KCuCe2S6 is a semiconductor with a band gap of 1.8 eV. E_g(holmium sesquisulfide (Ho2S3)) = 2.58 eV. Hf3SeS5 possesses a band gap of 1.73 eV. Li2CoSn3S8 has a band gap of about 1.36 eV.